The valence and conduction bands of Tl6SI4 are separated by 2.04 eV.

What is the band gap of Ca2GeGa2S6O? It is 3.15 eV.

Going from Ag3SI (β) to Sn2SbS2I3, the band gap rises from 1.11 eV to 1.5 eV.